What is the gap of CdSnSCl2? It is about 2.87 eV. The accepted value for the gap of CsTl0.84Cl3 is around 2.5 eV. With a gap of 8.5 eV, CsMgCl3 is an insulator. E_g(Ag6PS5Cl) = 2.01 eV. Take the gap of Sr2ZnO2Cl2 to be 3.66 eV. The valence and conduction bands of K2SbF2Cl3 are separated by 4.01 eV. RbCl is an insulator whose gap is around 8.29 eV. For RbAuCl4, the gap is approximately 2.37 eV. The accepted value for the gap of Cs4PbCl6 is around 4.37 eV. The gap of CsPbBr2Cl is approximately 2.57 eV.